Going from PbSe to AgBiSeO, the band gap rises from 0.27 eV to 0.95 eV.